Measured properties

CrB2 (P6/mmm, at 298 K, by solute-solvent drop calorimetry) | measured | formation enthalpy -119 kJ/mol
Zn4B2H2O8 (P21, powder) | measured | formation enthalpy -3030 kJ/mol
CdTe (F-43m) | measured | formation enthalpy -101 kJ/mol
AlPt2 (Pmma) | measured | formation enthalpy -264 kJ/mol
NiSe2 (Pa-3, give or take 0.044, at 298 K) | measured | formation enthalpy -109 kJ/mol
BaH2Br2O7 (C2/c) | measured | formation enthalpy -1050 kJ/mol
Al2SiO5 (P-1, 298 K) | measured | formation enthalpy -2590 kJ/mol
MgNb2O6 (Pbcn, powder) | measured | formation enthalpy -2580 kJ/mol
BN (P63/mmc, powder, 298.15 K) | measured | formation enthalpy -251 kJ/mol
BiSeI (Pnma, powder, 298 K) | measured | formation enthalpy -103 kJ/mol
PrGa2 (P6/mmm) | measured | formation enthalpy -208 kJ/mol
C5H4O3 (P21/c, 298.15 K) | measured | formation enthalpy -502 kJ/mol
CuSe (P63/mmc, 298 K) | measured | formation enthalpy -41 kJ/mol